LiZnSb (P63mc) | measured | unit cell a = 4.42 Å
AlV3 (Pm-3n, powder) | measured | unit cell a = 4.83 Å
Fe0.5Mg0.5Al0.5Si0.5O3 (R3c, LiNbO3-type, hexagonal setting) | measured | unit cell a = 4.879 Å, c = 12.911 Å
TlSn (P4/mmm) | measured | unit cell a = 3.615 Å, c = 4.375 Å, 28.58 Å³ per atom
RbSO2F (P21/m) | measured | unit cell a = 7.175 Å, b = 5.859 Å, c = 4.842 Å
CeH10C2Cl3O3 (P-1, 150 K) | measured | unit cell 12.06 Å³ per atom
Tl2S (R3) | measured | unit cell a = 12.2 Å, c = 18.17 Å, 28.91 Å³ per atom
HfNBr (R-3m) | measured | unit cell a = 3.61 Å, c = 29.294 Å
Tl6TeO12 (R-3) | measured | unit cell a = 9.645 Å, c = 9.421 Å, 13.32 Å³ per atom
URhGe (Pnma, orthorhombic TiNiSi type, Pnma setting, 300 K) | measured | unit cell a = 6.887 Å, b = 4.334 Å, c = 7.513 Å
CsCuUS3 (Cmcm, 153 K) | measured | unit cell a = 4 Å
Mg0.8Cu0.2Al2O4 (Fd-3m, cubic spinel, 300 K) | measured | unit cell a = 8.083 Å
RbNdS2 (R-3m, 293 K) | measured | unit cell a = 4.194 Å, c = 22.894 Å, 29.06 Å³ per atom
MoO3 (Pnma, powder, alpha, orthorhombic layered, Pbnm setting) | measured | unit cell a = 3.962 Å, b = 13.86 Å, c = 3.697 Å
LiBH2O4 (P21/c) | measured | unit cell 8.73 Å³ per atom
TiC0.07N0.93 (Fm-3m, 298 K) | measured | unit cell a = 4.252 Å